Table 4. Gap of some solids
Material	Eg (eV)
YPd₂Si₂	0
yttrium sulfide (Y₂S₃)	2.58